It takes 1.9 eV to lift an electron across the bandgap of CuRhO2. For CuGaS0.5Se1.5, the bandgap is approximately 1.87 eV. The bandgap in CuI amounts to 3.0 eV. The accepted value for the bandgap of Cu2S (chalcocite) is 1.2 eV.